Zn0.24Ga0.76N0.76O0.24 is known to have a forbidden gap of approximately 2.78 eV.

Take the forbidden gap of HfNCl to be 3.5 eV.

C8H22N2OBi2I8 is a semiconductor with a forbidden gap of 1.91 eV.

The conduction band of Zn0.07Ga0.93N0.93O0.07 lies 2.89 eV above its valence band.